Experimental results

Ba2ZnGe2S6O (P-421m) | measured | unit cell a = 9.64 Å, c = 6.45 Å, 25.0 Å³ per atom
RbPb (I41/acd, 295 K) | measured | unit cell a = 11.89 Å, c = 19.43 Å, 42.9 Å³ per atom
LiNO3 (R-3c) | measured | unit cell a = 4.69 Å, c = 15.21 Å
CH (P-4n2, 35 K) | measured | unit cell a = 7.68 Å, c = 9.2 Å, 8.5 Å³ per atom
Mn3.06Sn0.94 (P63/mmc, 300 K) | measured | unit cell a = 5.66 Å, c = 4.53 Å
SiP (Cmc21, 293 K) | measured | unit cell a = 3.53 Å, b = 20.56 Å, c = 13.67 Å, 20.6 Å³ per atom
AlCu (C2/m) | measured | unit cell 14.0 Å³ per atom
GdClO (P4/nmm) | measured | unit cell a = 3.95 Å, c = 6.67 Å
Ba2P2O7 (Pnma, 298 K) | measured | unit cell a = 9.28 Å, b = 5.61 Å, c = 13.8 Å, 16.3 Å³ per atom
PtAl (P213, powder, cubic chiral B20 (FeSi type), 300 K) | measured | unit cell a = 4.86 Å
Li2Pt (P6/mmm) | measured | unit cell a = 4.2 Å, c = 2.65 Å, 13.5 Å³ per atom
Mn2O3 (Pbca, powder, 2 K) | measured | unit cell a = 9.41 Å, b = 9.45 Å, c = 9.37 Å
CdH12C4S4N6O2 (P-1, 293 K) | measured | unit cell 12.3 Å³ per atom
Fe2.81Al0.08O4 (Fd-3m) | measured | unit cell a = 8.38 Å
NaP (P212121) | measured | unit cell a = 5.64 Å, b = 6.04 Å, c = 10.14 Å, 21.6 Å³ per atom
ScRh3 (Pm-3m) | measured | unit cell a = 3.9 Å, 14.8 Å³ per atom
Sr2MnO1.76Cl2.24 (I4/mmm, 295 K) | measured | unit cell a = 4.1 Å, c = 14.99 Å
MnB4 (P21/c, powder, monoclinic, P2_1/c setting) | measured | unit cell a = 5.9 Å, b = 5.37 Å, c = 5.5 Å
PrAu4Cd2 (I4/mmm, powder) | measured | unit cell a = 7.12 Å
C (R-3m, 3-layer polytype, powder) | measured | unit cell a = 2.46 Å, c = 10.04 Å
C9H10AgNO2 (P21, 292 K) | measured | unit cell 9.8 Å³ per atom
Nb0.952B2 (P6/mmm, 295 K) | measured | unit cell a = 3.11 Å, c = 3.28 Å
Rb2NaCoF6 (Fm-3m, powder) | measured | unit cell a = 8.42 Å
Ca3Al2Si3O12 (Ia-3d, 205 K) | measured | unit cell a = 11.84 Å, 10.4 Å³ per atom
CaTeO3 (P1, 295 K) | measured | unit cell 16.9 Å³ per atom
Mn4C (Pm-3m, powder) | measured | unit cell a = 3.87 Å
(NH4)3VO8 (I-42m, powder) | measured | unit cell a = 6.97 Å
C6H13ONCl2 (P-1, 120 K) | measured | unit cell 9.5 Å³ per atom
BaVCdP2O9 (Pbca) | measured | unit cell a = 8.84 Å, b = 8.91 Å, c = 19.37 Å, 13.6 Å³ per atom
Hg2Te2O7 (Aea2) | measured | unit cell a = 7.44 Å, b = 23.71 Å, c = 13.52 Å, 13.6 Å³ per atom
CaRu2P2 (I4/mmm, powder, 122-type tetragonal) | measured | unit cell a = 4.04 Å
CsNiBr3 (P63/mmc, 100 K) | measured | unit cell a = 7.43 Å, c = 6.2 Å, 29.7 Å³ per atom